Table 4. Energy gap of some solids
Material	E_g (eV)
K₃Sm(AsS₄)₂	2.2
Mg₃As₂	2.6
As₂O₃	4.0
Sn₄As₃	0
As0.72P0.28	0.17
MgSiAs₂	1.83